USnAu is a metal (E_g = 0 eV).

Cu2NiSnSe4 possesses a band gap of 1.1 eV.

Tl2Sn(AsSe3)2 possesses a band gap of 1.08 eV.

It takes 0.93 eV to lift an electron across the band gap of Cu2Sn3S7.

Sn4As3 has a band gap of 0 eV. It is a metal.

Ca3Rh4Sn13 is a metal, with no band gap.

Li2SnTeO6 has a wider band gap (4.0 eV) than Sn3N4 (1.55 eV).

The accepted value for the band gap of Tl2Sn(AsS3)2 is around 1.68 eV.

K2Ag2SnS4 is a semiconductor with a band gap of 2.66 eV.